RuSb is a metal, with no band gap.

ScRuSi has no band gap: it is a metal.

With a band gap of 0.42 eV, RuGa₂ is a narrow-gap material.

For Cr₅Ru₃, the band gap is zero.

What is the band gap of URuAl? It has none, as it is a metal.

E_g(RuSi0.5Ge0.5) = 0.2 eV.

RuBi₃ has no band gap: it is a metal.

What is the band gap of PuRu₂? It has none, as it is a metal.

Mo₃Ru is a metallic conductor, and has no band gap.

Ruthenium ditelluride's band gap is 0.25 eV.